Table 9. Band gap of some solids
Material	$E_g$ (eV)
PbTa4O11	3.8
Mn4Ta2O9	3.5